Bandgap
- BaZr0.84Fe0.16O3: 3.0 eV
- Sr0.97La0.03TiO3: 3.12 eV
- Ba1.9Eu0.1MgSi2O7: 6.89 eV
- molybdenum(VI) oxide: 3.0 eV